La₃In is a metal, with no energy gap.

For Sr0.93La0.07TiO3, Eg = 3.15 eV.